PdTl₂ is a metal, with no forbidden gap. What is the forbidden gap of Ta₂PdSe₆? It has none, as it is a metal. The forbidden gap of Zr₄Pd₂O is 0 eV, as it is metallic. For cesium hexabromopalladate, Eg = 1.6 eV. Pd₃P is metallic, so its forbidden gap is 0 eV. Pd₄Se is a metal (Eg = 0 eV). YbPd is a metal, with no forbidden gap. PdSn₂ is metallic, so its forbidden gap is 0 eV. For Ta₃Pd₃Te₁₄, the forbidden gap is zero. YbPdCu₄ is a metal, with no forbidden gap.